The band gap is 0 eV for Mo6S6Br2, 4.2 eV for CaGa2S4, 2.05 eV for Mg2SnS4, 2.2 eV for CuPS3, 2.34 eV for KYbSiS4 and 3.65 eV for Pb4(BO3)2SO4.